Sn2SbSe2I3
Bandgap: 1.22 eV

SnSe0.9Te0.1
Bandgap: 0.76 eV

Sm4Se3O4
Bandgap: 1.9 eV

CuAl0.5Ga0.5Se2
Bandgap: 2.21 eV

Ga0.4In1.6Se3
Bandgap: 2.04 eV

arsenic selenide (As2Se3)
Bandgap: 2.1 eV

tin monoselenide
Bandgap: 0.9 eV

BGSe (BaGa4Se7)
Bandgap: 2.64 eV

La2SnSe5
Bandgap: 1.65 eV

In0.8Ga1.2HgSe4
Bandgap: 1.89 eV